MoN is a metal (Eg = 0 eV).

Ag₂Mo₃Te₃O₁₆'s forbidden gap is around 2.85 eV.

Eg(YMoB₄) = 0.28 eV.

What is the forbidden gap of Mo₆S₈? It has none, as it is a metal.

SmMo₆S₈ has no forbidden gap: it is a metal.

Gd₂MoO₆ possesses a forbidden gap of 3.28 eV.

MoTe₂ is a semiconductor whose forbidden gap is 1.0 eV.

Fe₂Mo₃O₈ has a forbidden gap of 1.0 eV.

How wide is the forbidden gap in MnC₂(SN)₂? It's around 4.2 eV.

AuMn is a metal, with no forbidden gap.